The bandgap of HfSe2 (1.13 eV) is narrower than that of BaHf0.54Zr0.46S3 (1.94 eV). Hf3SeS5 has a wider bandgap (1.73 eV) than HfS1.81Te0.19 (0.88 eV).